Table 2. Band gap of some solids
Material	Eg (eV)
CeAlPd	0
V₃Al	0
copper aluminium disulphide (CuAlS₂)	3.5
zirconium trialuminide	0